| Crystal | Bandgap (eV) |
|---|---|
| Ca₄Bi₆O₁₃ | 2.82 |
| Ca₁₂Al₁₄O₃₃ | 7.0 |